Reported measurements

formula & method & value [meV/%] \\
\hline
WSe2 (P63/mmc, nanostructure, 1 layer): Shift of the B exciton energy of monolayer WSe2 per 1% of in-plane biaxial strain of the substrate, tensile positive (uncertainty 10 meV/%). Measured in compression down to about -1.2%, where the exciton moves up in energy, with the purely thermal shift subtracted & experiment & -129 \\
ZrSe3 (P21/m): Shift of the transient-absorption peak that tracks the b-polarised direct exciton (near 1.78 eV, not the indirect gap) per 1% uniaxial strain along the b axis [010], linear fit from -0.7% to +0.65%; tensile strain is positive and gives a blueshift & experiment & 93 \\
InSe (R3m, nanostructure, 4 layers): Decrease of the band-edge photoluminescence energy of 4-layer gamma-InSe per 1% in-plane uniaxial tensile strain (positive value = gap narrows under tension; fastest rate among several flakes, strain up to 1.15%). The in-plane direction of the strain is not stated & experiment & 100 \\
MoTe2 (P63/mmc, monolayer, 2H, 300 K): optical gap shift per % uniaxial tensile strain, 1L & experiment & -33 \\
WS2 (P63/mmc, nanostructure, 3 layers): Shift of the direct A exciton of trilayer WS2 per 1% of in-plane uniaxial tensile strain, up to 0.9%, applied by bending the substrate; in-plane crystal direction not stated. Negative means a redshift under tension (uncertainty 4 meV/%) & experiment & -40 \\
InSe (R3m, gamma, layered, 300 K): magnitude of redshift of transition B per 1% uniaxial tensile strain & experiment & 43 \\
InSe (R3m, nanostructure, 7 nm): Increase of the band-gap photoluminescence energy of a 7 nm thick gamma-InSe flake per 1% in-plane uniaxial compressive strain (positive value = gap widens under compression; up to 0.62% compression, in-plane direction not stated) & experiment & 123 \\